Laboratory data

compound & method & unit cell \\
\hline
GdMg2Cu9 (P63/mmc, powder, hexagonal, ordered CeNi3-derived, 300 K) & experiment & a = 5.02 Å, c = 16.21 Å \\
Ir0.54Sn0.46O2 (P42/mnm, film) & experiment & a = 4.583 Å, c = 3.176 Å \\
FeCuPt2 (P4/mmm) & experiment & c = 3.587 Å \\
Pu5Rh4 (Pnma) & experiment & a = 7.276 Å, b = 14.332 Å, c = 7.419 Å, 21.49 Å³ per atom \\